| Crystal | Bandgap (eV) |
|---|---|
| Zr3N4 (I-43d) | 1.6 |
| Zr2.86N3.52O0.48 | 1.75 |
| BC2N | 2.0 |
| tantalum heminitride | 0 |